How wide is the band gap in silver metaperiodate (AgIO₄)? It's about 1.69 eV. NbAgSe₂O₇ is a wide-gap material with a band gap of 3.12 eV. Cs₂BiAgBr₆ is a semiconductor with a band gap of 2.19 eV. The band gap is 2.2 eV in Al₂Ag₂Bi₂S₃Cl₈, against 1.4 eV in AgGa0.5In0.5Se2. What is the band gap of silver antimony disulfide (AgSbS₂)? It is around 1.72 eV. How wide is the band gap in silver indium oxide (AgInO₂)? It's about 1.92 eV. Ag₃SI (β) exhibits a band gap of 1.11 eV. Consider AgAl0.2Ga0.8O2, which has a band gap of 2.31 eV. TaAgSe₂O₇ exhibits a band gap of 3.55 eV.